## CeO2 (Fm-3m, nanostructure, diffuse reflectance)
Lab-measured results
smallest direct gap: 3.49 eV

## Ga2O3 (C2/m, film, optical transmission)
Lab-measured results
smallest direct gap: 4.93 eV

## SnS (Pnma, orthorhombic alpha)
Lab-measured results
smallest direct gap: 1.5 eV

## Ga2O3 (R-3c, film, alpha (corundum, rhombohedral), spectroscopic ellipsometry, in the basal plane)
Lab-measured results
smallest direct gap: 5.62 eV

## Mg3SbN (Pm-3m, film, optical absorption onset (1e3 cm-1 cutoff), 295 K)
Lab-measured results
smallest direct gap: 1.3 eV

## FeSi (P213, infrared reflectivity and THz spectroscopy, 4.2 K)
Lab-measured results
smallest direct gap: 0.08 eV

## Si0.06Ge0.90Sn0.04 (Fd-3m, diamond cubic random alloy, spectroscopic ellipsometry, 300 K)
Lab-measured results
smallest direct gap: 0.84 eV

## CrCuS2 (R3m, nanostructure, UV-vis-NIR absorption)
Lab-measured results
smallest direct gap: 1.21 eV

## AgCl (Fm-3m, roughly, at an unstated temperature, from the absorption edge)
Lab-measured results
smallest direct gap: 5.1 eV

## Cs2AgBiBr1.98I4.02 (Fm-3m, optical absorption)
Lab-measured results
smallest direct gap: 2.14 eV

## GdN (Fm-3m, film, 30 nm, optical absorption, 300 K)
Lab-measured results
smallest direct gap: 1.62 eV

## GeS0.79Se0.21 (Pnma, room-temperature absorption)
Lab-measured results
smallest direct gap: 1.5 eV

## TiIrSb (F-43m, powder, diffuse reflectance)
Lab-measured results
smallest direct gap: 2.4 eV

## W0.995Nb0.005Se2 (P63/mmc, piezoreflectance, 300 K)
Lab-measured results
smallest direct gap: 1.63 eV

## ZnAl0.9Ga1.1O4 (Fd-3m, film, spectroscopic ellipsometry)
Lab-measured results
smallest direct gap: 5.72 eV

## ZnCu2SiS4 (Pmn21, piezoreflectance and surface photovoltage, in the basal plane)
Lab-measured results
smallest direct gap: 3.32 eV

## Al1.18Ga0.82O3 (R-3c, rhombohedral corundum alpha phase, Mueller matrix spectroscopic ellipsometry, in the basal plane, 300 K)
Lab-measured results
smallest direct gap: 7.31 eV

## Ga2O3 (R-3c, film, alpha (corundum, rhombohedral), spectroscopic ellipsometry, along c)
Lab-measured results
smallest direct gap: 5.58 eV

## GeSe (Pnma, nanostructure, 2.8 nm, diffuse reflectance)
Lab-measured results
smallest direct gap: 1.6 eV

## MoWSe4 (P63/mmc, reflectance, 80 K)
Lab-measured results
smallest direct gap: 1.6 eV

## AlSb (F-43m, extrapolated to 0 K)
Lab-measured results
smallest direct gap: 2.39 eV

## EuNdCuSe3 (Pnma, diffuse reflectance)
Lab-measured results
smallest direct gap: 1.92 eV

## KTaO3 (Pm-3m, spectroscopic ellipsometry, 295 K)
Lab-measured results
smallest direct gap: 4.15 eV

## BaF2 (Fm-3m, far-UV reflectance (Rubloff 1972))
Lab-measured results
smallest direct gap: 11.0 eV

## Co(SiP)3 (P21, powder, diffuse reflectance)
Lab-measured results
smallest direct gap: 1.63 eV